Band gap
- Ni(CN)2: 2.0 eV
- CaMg2AlN3: 3.54 eV
- ZnGeGaN3: 3.03 eV
- Y2Ta2O5N2: 2.2 eV
- cuprous nitride (Cu3N): 1.75 eV
- Si2Al4O4N4: 5.0 eV